AlBMo has a band gap of 0 eV. It is a metal.

$E_g$(Ca₂BN₂Cl) = 3.99 eV.

Zn₂BHO₄'s band gap is approximately 5.33 eV.

The band gap of ThOs₃B₂ is 0 eV, as it is metallic.